InAs0.66P0.34 possesses a band gap of 0.7 eV. BaZn₂As₂ (E_g = 0.23 eV) is a narrow-gap material. GeAs₂ is characterized by a band gap of approximately 1.06 eV. What is the band gap of ZrAs? It has none, as it is a metal. The band gap of AgAs₂La is 0 eV, as it is metallic. The accepted value for the band gap of Th₃As₄ is 0.43 eV. How wide is the band gap in InAs0.81P0.19? It's approximately 0.56 eV. The valence and conduction bands of GeAs are separated by about 0.8 eV. ZnAs is a semiconductor with a band gap of 0.9 eV. The band gap of AgHgAsS₃ is about 1.9 eV.